| Crystal | Band gap (eV) |
|---|---|
| Cu2.07Zn1.06Ge0.86Si0.10Se4 | 1.36 |
| Lu2SiO5 | 6.6 |